The band gap in KMnCuTe₂ amounts to approximately 0.95 eV.

MnZnTe₂ has a band gap of 2.0 eV.

The band gap of Mn₂B is 0 eV, as it is metallic.

Consider MnP₄ (C2/c), which has a band gap of 0.28 eV.

MnGa₂S₄ is a wide-gap material. Its band gap is 3.47 eV.

Mn₃Sn is a metal ($E_g$ = 0 eV).

The valence and conduction bands of Mn(SbO₂)₂ are separated by 2.65 eV.

For MnPt, the band gap is zero.

PdMn is a metal, with no band gap.

For TbMn₂O₅, $E_g$ = 1.4 eV.